Experiments find that Rb2NaMnO4 (P21/m, 293 K) has a unit cell of 17.5 Å³ per atom. Experiment gives CoCr2O4 (Fd-3m, powder, cubic normal spinel, 300 K) a unit cell of a = 8.33 Å. Experiment gives FeV2Se4 (C2/m) a unit cell of b = 3.47 Å. Experiment gives CaSiSnO5 (C2/c) a unit cell of a = 6.67 Å.